Some typical values of the bandgap are 1.1 eV for iridium diphosphide (IrP2), 1.49 eV for iridium(III) iodide (IrI3), 0 eV for Zr3Ir, 0 eV for iridium trisilicide (IrSi3), 0 eV for EuIr2Si2, 0 eV for B2Ir3La, 0 eV for CeIr2Si2, 0 eV for UIrSi3, 0 eV for Ir2Th and 0 eV for IrGe.